Band gap
- Lu₂O₃: 5.5 eV
- Lu₂SO₂: 4.48 eV
- Lu₂O₂Bi: 0 eV
- LuIn₃: 0 eV
- Lu₂S₃: 3.18 eV
- LuI₃: 4.2 eV
- LuN: 1.6 eV
- LuPO₄: 8.27 eV
- Lu₂Si₂O₇: 7.15 eV
- LiLuF₄: 11.0 eV